Table 6. Bandgap of some solids
Material	$E_g$ (eV)
LaBS3	3.18
KFeS2	0.35